Laboratory data

Q: What electronic permittivity has been measured for LiI (Fm-3m)?
A: 3.8.

Q: What electronic permittivity has been measured for Mg0.94Fe0.06O (Fm-3m, rocksalt solid solution, 295 K)?
A: 3.1.

Q: What electronic permittivity has been measured for AlN (P63mc, film, in the basal plane)?
A: 4.3.

Task: give the experimental result for TlCl (Pm-3m, 293 K).
Answer: electronic permittivity 4.76

Q: What electronic permittivity has been measured for ZnS (F-43m)?
A: 5.13.

Q: What electronic permittivity has been measured for TbMnO3 (Pnma, along b)?
A: 5.7.

Q: What electronic permittivity has been measured for ZnO (P63mc, wurtzite, in the basal plane)?
A: 3.63.

Q: What electronic permittivity has been measured for CsLiMoO4 (F-43m, cubic, point group -43m)?
A: 2.468.

Q: What electronic permittivity has been measured for Ga2O3 (C2/m, along c)?
A: 3.574.

Q: What electronic permittivity has been measured for MoO3 (Pnma, alpha (orthorhombic layered), along c)?
A: 5.78.

Q: What electronic permittivity has been measured for InAs (F-43m)?
A: 12.25.

Task: give the experimental result for SrF2 (Fm-3m, on a single crystal).
Answer: electronic permittivity 2.07

Task: give the experimental result for CoSb3 (Im-3).
Answer: electronic permittivity 25.6

Q: What electronic permittivity has been measured for SrTiO3 (Pm-3m, cubic perovskite)?
A: 5.1.

Q: What electronic permittivity has been measured for KCl (Fm-3m)?
A: 2.19.

Q: What electronic permittivity has been measured for Fe2O3 (R-3c, along c)?
A: 6.7.

Task: give the experimental result for Sr4Ti3O10 (I4/mmm, powder).
Answer: electronic permittivity 4.7

Q: What electronic permittivity has been measured for ThO2 (Fm-3m, 295 K)?
A: 4.7.

Q: What electronic permittivity has been measured for BN (F-43m)?
A: 4.46.

Q: What electronic permittivity has been measured for SiC (P63mc, along c, from refractive index data)?
A: 6.7.

Task: give the experimental result for AlP (F-43m).
Answer: electronic permittivity 7.54

Q: What electronic permittivity has been measured for GeV4S8 (F-43m, cubic lacunar spinel, 100 K)?
A: 12.6.

Q: What electronic permittivity has been measured for LuF3 (Pnma, along b, 295 K)?
A: 2.367.

Task: give the experimental result for GaP (F-43m).
Answer: electronic permittivity 9.11

Task: give the experimental result for Ga2O3 (C2/m, beta (monoclinic), along a).
Answer: electronic permittivity 3.479

Q: What electronic permittivity has been measured for TbMnO3 (Pnma, orthorhombic perovskite, along c)?
A: 5.4.

Task: give the experimental result for Bi2Se3 (R-3m, in the basal plane).
Answer: electronic permittivity 29

Task: give the experimental result for TeO2 (P41212, alpha, tetragonal paratellurite, along c, 300 K).
Answer: electronic permittivity 5.38

Q: What electronic permittivity has been measured for TbScO3 (Pnma)?
A: 4.2.

Task: give the experimental result for Cd0.94Zn0.06As2 (I4122, in the basal plane, 295 K).
Answer: electronic permittivity 10.9

Task: give the experimental result for KF (Fm-3m).
Answer: electronic permittivity 1.86

Task: give the experimental result for KBr (Fm-3m).
Answer: electronic permittivity 2.34